Bi3Rh
Band gap: 0 eV

BiAgOS
Band gap: 1.5 eV

Bi2W2O9
Band gap: 3.0 eV

Bi2S3
Band gap: 1.3 eV

Hg4BiS2Cl5
Band gap: 2.52 eV

Bi2Zr2O7
Band gap: 2.27 eV

BiZn2VO6
Band gap: 2.4 eV

Bi(BO2)3
Band gap: 4.55 eV

Bi4Ti3O12
Band gap: 3.1 eV

Cs3Bi0.8Sb1.2Br9
Band gap: 2.45 eV